How wide is the band gap in Cd0.95Mn0.05Te? It's approximately 1.66 eV. Another example is In4Te3, with a band gap of around 0.48 eV. It takes around 0.75 eV to lift an electron across the band gap of Se0.5Te0.5. How wide is the band gap in Cd0.89Mn0.11Te? It's approximately 1.75 eV.